The bandgap of Pb3Th is 0 eV, as it is metallic. What is the bandgap of Pb5(VO4)3Cl? It is 2.99 eV. Another example is Pb2Se2O7, with a bandgap of about 3.49 eV. Pb0.94Sn0.06Se0.94Te0.06 has a 0.16 eV bandgap. E_g(PbHfO3) = 3.4 eV. With a bandgap of 4.1 eV, CsPb2Cl3.57Br1.43 is a wide-gap material. For Pb, the bandgap is zero. Pb2Nb2Se4O15 is characterized by a bandgap of around 3.15 eV. For LaPb3, the bandgap is zero. Take the bandgap of Pb2WO5 (C2/m) to be around 3.9 eV.